How wide is the band gap in K2ZnS2? It's 3.9 eV.

Another example is NaAsS2, with a band gap of around 2.23 eV.